The band gap of CoGeTe is 0.6 eV. It takes around 2.15 eV to lift an electron across the band gap of CsCuTeS3. Ga2Se0.3Te2.7 is a semiconductor with a band gap of around 1.15 eV. The accepted value for the band gap of CuTe2I is around 1.2 eV. The band gap of PtTe is 0 eV, as it is metallic. MnTe possesses a band gap of approximately 1.3 eV. TeO2 possesses a band gap of 3.8 eV. It takes 3.76 eV to lift an electron across the band gap of Sr2Ni0.8Zn0.2TeO6. CoTe2 is a metal ($E_g$ = 0 eV). ZnSe0.5Te0.5 possesses a band gap of approximately 2.3 eV.